Laboratory data

compound, source, value [monolayers (Si-Co-Si trilayers)]
"CoSi2 (Fm-3m, film, (111) face): Preferred (most stable) height of CoSi2(111) islands grown on Si(111) at nominal coverages below 1.5 monolayers, one monolayer being 3.088 A; the islands carry an extra Si bilayer on top, not a bulk-like termination", experimental, 2